Table 5. Bandgap of some solids
Material	E_g (eV)
Cs2TiAg2S4	2.44
Cs2CdGe3S8	3.38